For Nb3Se5Cl7, E_g = 1.49 eV.

The accepted value for the gap of tetraindium triselenide is 0.65 eV.

For K2Cd(SeO3)2, E_g = 4.77 eV.

The gap of Ag2BaGeSe4 is approximately 1.57 eV.

The valence and conduction bands of SrHgGeSe4 are separated by approximately 2.42 eV.

What is the gap of Tl2SiSe3? It is approximately 2.1 eV.

Lanthanum monoselenide is a metal, with no gap.

Ba3In2Cu2Se2O5 is a semiconductor. Its gap is 1.32 eV.

Lead selenide exhibits a gap of approximately 0.27 eV.

Tl2SnSe3 exhibits a gap of 1.3 eV.